| Compound | $E_g$ (eV) |
|---|---|
| AgF | 2.8 |
| AgGaTe2 | 1.32 |
| Ag2SrSiS4 | 2.08 |
| Cu0.88Ag0.1InTe2 | 0.96 |
| AgZnPS4 | 2.76 |
| Ag2S (monoclinic) | 1.0 |